The conduction band of Si3N4 lies about 5.05 eV above its valence band.

With a bandgap of approximately 2.8 eV, LaZrO2N is a semiconductor.

What is the bandgap of RbTaN2? It is approximately 2.5 eV.

The bandgap in Mg3N2 amounts to 2.8 eV.

Another example is BaYSi4N7, with a bandgap of 4.9 eV.

BaZrN2 is a semiconductor whose bandgap is about 1.97 eV.